The band gap is 2.84 eV for HgGa2S4, 5.6 eV for LiGaO2, 0 eV for FeGa5U, 2.06 eV for Y4GaSbS9, 1.87 eV for CuGaS0.5Se1.5 and 0.42 eV for RuGa2.